| Compound | E_g (eV) |
|---|---|
| Co(SiP)₃ | 1.46 |
| FeSi₄P₄ | 1.18 |
| Rb₂InP₂S₇ | 3.23 |
| CdSnP₂ | 1.17 |
| Cs₂MnP₂Se₆ | 2.19 |
| KPAuSe₃ | 1.93 |